Pu3S4 possesses a bandgap of approximately 0.5 eV. CePtSi is a metal (Eg = 0 eV). What is the bandgap of Pt3In2? It has none, as it is a metal. PtTa has a bandgap of 0 eV. It is a metal. PtSi is metallic, so its bandgap is 0 eV. CePt3Si is metallic, so its bandgap is 0 eV. What is the bandgap of CePt5? It has none, as it is a metal. Pb4Pt is a metallic conductor, and has no bandgap. EuPt4Ge12 is metallic, so its bandgap is 0 eV. UPt2 is a metal (Eg = 0 eV).